Table 3. Band gap of some solids
Material	Eg (eV)
AlLa	0
LaOCuSe	2.8
lanthanum rhodate	1.6
lanthanum monosulphide (LaS)	0
CdLa₂O₂Se₂	3.3
LaRh₃B	0
lanthanum sesquiselenide (La₂Se₃)	2.3
LaNi₁₂B₆	0
LaMg₂	0
La5Cu6.33O4S7	2.0